What is the band gap of LaPt2Si2? It has none, as it is a metal.

UPt5 is metallic, so its band gap is 0 eV.

CePt3B is metallic, so its band gap is 0 eV.

It takes around 2.16 eV to lift an electron across the band gap of cesium chloroplatinate (Cs2PtCl6).

PuPt3 is a metal, with no band gap.

Zr5Pt3 is metallic, so its band gap is 0 eV.